Reported measurements

BaGe4O9 (P321, at 589 nm, in the basal plane) by measurement -> refractive index 1.797
NiO (R-3m, at 620 nm) by measurement -> refractive index 2.33